Hg0.8Cd0.2Te is a narrow-gap material with a forbidden gap of around 0.17 eV. RuSbTe is known to have a forbidden gap of 0.5 eV. Sn1.03Te is a narrow-gap material. Its forbidden gap is about 0.21 eV. Take the forbidden gap of KAl0.33Te1.67O6 to be about 2.05 eV. What is the forbidden gap of RhTe2? It has none, as it is a metal. MoTe2's forbidden gap is 1.0 eV. The forbidden gap in LiCu3TiTe4 amounts to 1.34 eV. Rb2TeI6's forbidden gap is around 1.43 eV. The forbidden gap of CaTe is 4.1 eV. SmTe is known to have a forbidden gap of around 0.63 eV.